Ni2SnU2 is a metal, with no band gap. The band gap of UAu2In is 0 eV, as it is metallic. UMn2 has no band gap: it is a metal. Consider LaTmS3, which has a band gap of 1.6 eV.